Table 3. Energy gap of some solids
Material	E_g (eV)
LaOBiS2	1.0
In2FeS4	1.38
RuS1.92	1.29
Cu0.8Ag0.2In5S8	1.34